CsCuBr₃ is a semiconductor. Its band gap is 1.8 eV.

Rb₃Sb₂Br₉ ($E_g$ = 2.48 eV) is a semiconductor.

$E_g$(Bi₂BrIO₂) = 1.86 eV.

The band gap of BiOBr0.875I0.125 (2.0 eV) is narrower than that of BiOBr (2.75 eV).

Consider SbSeBr, which has a band gap of 1.84 eV.